Measured properties

According to lab measurements, Zn (P63/mmc, for ⁶⁷Zn, at 4.2 K, by Mössbauer spectroscopy, on a polycrystal, for Zn) has a quadrupole coupling of 12 MHz.
In the laboratory, KNbO3 (Amm2, for ⁹³Nb, for Nb) shows a quadrupole coupling of 23 MHz.
In the laboratory, LiAlO2 (P41212, for ²⁷Al, by nuclear magnetic resonance, on a single crystal, for Al) shows a quadrupole coupling of 3.3 MHz.
In the laboratory, CaMoO4 (I41/a, for ⁹⁵Mo, for Mo) shows a quadrupole coupling of 2.9 MHz.